{"formula": "DyGePt (Pnma)", "source": "experimental", "Néel temperature [K]": 8}
{"formula": "Ni2InSbO6 (R3, by magnetometry, on a polycrystal)", "source": "experimental", "Néel temperature [K]": 76}